Barium bismuth titanate (BaBi₄Ti₄O₁₅) and Ca0.98Mg0.02TiO3 have bandgaps of 3.3 and 3.44 eV, respectively. The bandgap is 1.82 eV in Cs2Sn0.5Ti0.5Br6, against 0.22 eV in MgTi(NiSb)₂.